For ZrBe₁₃, the gap is zero. BeS is known to have a gap of 5.5 eV. What is the gap of RhBe₂? It has none, as it is a metal. Be₁₃Eu is a metal ($E_g$ = 0 eV).